Table 4. Gap of some solids
Material	$E_g$ (eV)
GaLa3	0
Ir2La	0
La0.92Bi1.08S3	0.98
B2Ir3La	0